BaIrO3 is a narrow-gap material with a band gap of 0.15 eV. Nd2O3 (E_g = 4.6 eV) is a wide-gap material. The band gap of Bi2OS2 is about 0.99 eV. The band gap of CeTi2O6 is around 2.7 eV.